Fe1.4Ga0.6O3 is a semiconductor. Its energy gap is 2.46 eV.

The conduction band of FeS lies approximately 0.1 eV above its valence band.

FeGe2 has no energy gap: it is a metal.

How wide is the energy gap in CdFe2O4? It's 2.3 eV.

Ba2FeBiS5 possesses an energy gap of approximately 1.28 eV.

FeGeU is a metallic conductor, and has no energy gap.

The energy gap in Hf3Fe(CuS4)2 amounts to 0.22 eV.

The accepted value for the energy gap of CaFeOS is approximately 1.43 eV.

The accepted value for the energy gap of Co0.6Zn0.4Fe2O4 is 1.32 eV.

What is the energy gap of Fe5SiB2? It has none, as it is a metal.